Forbidden gap
- Cs3Sb: 1.6 eV
- InSb2Se4Br: 1.35 eV
- Y2InSbO7: 2.62 eV
- BaGa2Sb2: 0.35 eV
- FeSb2Te: 0.27 eV
- SrFe4Sb12: 0 eV
- LaSb: 0 eV
- Cd(SbO3)2: 3.48 eV
- Dy4GaSbS9: 2.58 eV
- Cs3Sb2I9: 2.04 eV